The band gap of Be is 0 eV, as it is metallic. TaBe12 is metallic, so its band gap is 0 eV.